Reported measurements

formula & method & linear thermal expansion coefficient [10⁻⁶/K] \\
\hline
C4H4N6O5 (P21/c, along a, 298 to 513 K) & experiment & 55.9 \\
C4H4N6O5 (P21/c, 298 to 513 K) & experiment & 70 \\
Ti (P63/mmc, polycrystal, 298 K) & experiment & 8.6 \\
Nb (Im-3m, 298 K) & experiment & 7.3 \\
ZrTiO4 (Pbcn, along b, 298 to 873 K) & experiment & 4.9 \\
FeHO2 (Pmn21, give or take 2.3, at 300 K, by x-ray diffraction under pressure) & experiment & 8.7 \\
Ge (Fd-3m, 293 K) & experiment & 5.67 \\
Ti6Si2B (P-62m, polycrystal, along c, 298 to 873 K) & experiment & 9.6 \\
V5SiB2 (I4/mcm, polycrystal, in the basal plane, 298 to 1273 K) & experiment & 8.8 \\
Lu2O3 (Ia-3, polycrystal, 295 to 2763 K) & experiment & 7.7 \\
Cs3Na(MoO4)2 (P-3m1, powder, in the basal plane, 298 to 723 K) & experiment & 31 \\
Al0.94Sc0.06N (P63mc, in the basal plane, 298 to 673 K) & experiment & 4.7 \\
NdVO4 (I41/amd, powder, 303 to 1173 K) & experiment & 5.73 \\
AlSb (F-43m, 300 K) & experiment & 4.2 \\
Mg2Ni (P6222, polycrystal, 293 to 573 K) & experiment & 23.8 \\
InI (Cmcm, along a, 295 K) & experiment & 17 \\
NaGa(SiO3)2 (C2/c, 295 K) & experiment & 7.27 \\
Ir (Fm-3m, 298 K) & experiment & 6.4 \\
NaCrO2 (R-3m, powder, O3-type layered, along c, 300 K) & experiment & 15.2 \\
CsSrBr3 (Pnma, powder, orthorhombic perovskite, 300 K) & experiment & 44 \\
UNiGe (Pnma, polycrystal, along a, 300 K) & experiment & 21 \\
CrSi2 (P6222, powder, in the basal plane, 295 to 800 K) & experiment & 14.58 \\
I (Cmce, along a, 293 K) & experiment & 86.5 \\
Zr0.923Y0.077O1.962 (P42/nmc, along c, 333 to 1173 K) & experiment & 10.8 \\
Fe5Si3 (P63/mcm, polycrystal, 273 K) & experiment & 13 \\
Bi2WO6 (Pca21, powder, along a, 298 K) & experiment & 9.2 \\
SiC (P63mc, 4-layer polytype, 300 K) & experiment & 2.35 \\
PbMoO4 (I41/a, in the basal plane, 303 to 623 K) & experiment & 12.19 \\
Yb4Hf3O12 (R-3, 295 to 1473 K) & experiment & 7.64 \\
PbMoO4 (I41/a, powder, in the basal plane, 298 to 1173 K) & experiment & 12.3 \\
Fe2N0.91 (P6322, 295 to 573 K) & experiment & 22.9 \\
Nb2O5 (P2/m, powder, 295 to 1273 K) & experiment & 3.73 \\